Measured properties

- V0.3Cr1.7S3 (R-3, 295 K): unit cell (experimental) a = 5.927 Å, c = 16.733 Å
- Ce0.9La0.1O1.95 (Fm-3m): unit cell (experimental) a = 5.443 Å
- CsCa0.98Tm0.02I3 (Pnma): unit cell (experimental) a = 8.624 Å, b = 12.289 Å, c = 8.554 Å
- CsSmSiS4 (P212121): unit cell (experimental) a = 6.403 Å, b = 6.727 Å, c = 17.775 Å, 27.34 Å³ per atom